Ca0.95Mn0.05MoO4 is a wide-gap material. Its gap is about 3.76 eV. It takes 3.4 eV to lift an electron across the gap of Nb2O5. CaTa4O11 is a wide-gap material with a gap of approximately 4.4 eV. With a gap of approximately 3.7 eV, K3GeS3(OH)(H2O) is a wide-gap material. It takes around 2.61 eV to lift an electron across the gap of TmV2BiO8. The accepted value for the gap of Ca2GdSbO6 is 4.7 eV. The gap in SrMnGe2O6 amounts to about 3.39 eV. SrRuO3 is metallic, so its gap is 0 eV. V6O13 is known to have a gap of 0.12 eV. KClO3 is characterized by a gap of 8.0 eV.